Dysprosium orthoniobate (DyNbO4) has a 4.93 eV energy gap.

CsTe2O6 is known to have an energy gap of around 1.36 eV.

It takes 2.8 eV to lift an electron across the energy gap of Ba3In2O6.

The energy gap of pentasilver orthoperiodate is about 1.4 eV.

Magnesium metagermanate (MgGeO3)'s energy gap is 5.68 eV.

The accepted value for the energy gap of NaAu(IO3)4 is 2.6 eV.